Task: give the experimental result for NbNi2Sn (Fm-3m, calorimetric).
Answer: Debye temperature 208 K

Task: give the experimental result for BaCu2SnS4 (P3121, from the low-temperature heat capacity, on a polycrystal).
Answer: Debye temperature 275 K

Task: give the experimental result for NbTaTiVZr (Im-3m, calorimetric).
Answer: Debye temperature 250 K

Task: give the experimental result for Cr0.72Ru0.28 (Pm-3n, A15 (beta-W type), calorimetric).
Answer: Debye temperature 476 K

Task: give the experimental result for Ti0.8Nb0.2Se2 (P-3m1, calorimetric).
Answer: Debye temperature 230 K

Task: give the experimental result for Ba (Im-3m, calorimetric).
Answer: Debye temperature 110.5 K

Task: give the experimental result for Ga (Cmce, elastic, 4.2 K).
Answer: Debye temperature 328 K

Task: give the experimental result for Ti2O3 (R-3c, calorimetric).
Answer: Debye temperature 674 K

Task: give the experimental result for Mo5PB2 (I4/mcm, ceramic, tetragonal Cr5B3 type, calorimetric).
Answer: Debye temperature 501 K

Q: What Debye temperature has been measured for CuCl (F-43m, elastic)?
A: 180 K.

Q: What Debye temperature has been measured for Ti3GeC2 (P63/mmc, polycrystal, 95% dense, elastic)?
A: 728 K.

Task: give the experimental result for W5SiB2 (I4/mcm, calorimetric).
Answer: Debye temperature 470 K

Q: What Debye temperature has been measured for YB6 (Pm-3m, CaB6-type cubic, calorimetric)?
A: 706 K.

Q: What Debye temperature has been measured for CsBr (Pm-3m, elastic)?
A: 148.8 K.

Task: give the experimental result for Lu (P63/mmc).
Answer: Debye temperature 183 K

Task: give the experimental result for CsBr (Pm-3m, calorimetric).
Answer: Debye temperature 145 K